Measured properties

[measured] GaSb (F-43m, nanostructure, monochromated valence EELS onset): band gap = 0.8 eV
[measured] Ca2FeOsO6 (P21/c): band gap = 1.2 eV
[measured] CuGa0.29In0.71Se2 (I-42d, absorption edge from reflectance and transmittance): band gap = 1.2 eV
[measured] EuCu2SnSe4 (Ama2, powder, diffuse reflectance): band gap = 1.6 eV
[measured] ZnIn2Se3.2Te0.8 (I-42m, film, optical absorption): band gap = 1.7 eV
[measured] Ni0.91Fe0.09O (Fm-3m, film, optical transmission): band gap = 3.7 eV
[measured] BiOBr (P4/nmm, powder, diffuse reflectance): band gap = 2.8 eV
[measured] Al0.279Ga0.721N (P63mc, optical transmittance and reflectance): band gap = 3.8 eV